Laboratory data

According to lab measurements, Ba4Fe3S6F4 (Pnma, 293 K) has a unit cell of a = 12.528 Å, b = 18.852 Å, c = 6.09 Å, 21.15 Å³ per atom.
In the laboratory, LiCoO2 (R-3m, powder, layered alpha-NaFeO2 type (O3)) shows a unit cell of c = 14.06 Å.
According to lab measurements, MgNiGe (Pnma, 293 K) has a unit cell of a = 6.474 Å, b = 4.072 Å, c = 6.943 Å, 15.25 Å³ per atom.
In the laboratory, UI4O15 (Pbcn, 193 K) shows a unit cell of a = 8.335 Å, b = 7.659 Å, c = 20.899 Å, 16.68 Å³ per atom.
In the laboratory, GdCuSn (P63mc) shows a unit cell of a = 4.534 Å.
In the laboratory, MnO2 (P42/mnm) shows a unit cell of a = 4.396 Å, c = 2.871 Å, 9.25 Å³ per atom.
According to lab measurements, C12H8Br2O (Ccc2, 293 K) has a unit cell of a = 7.69 Å, b = 26.645 Å, c = 5.722 Å, 12.74 Å³ per atom.
According to lab measurements, MgCoO2 (Fm-3m) has a unit cell of a = 4.243 Å.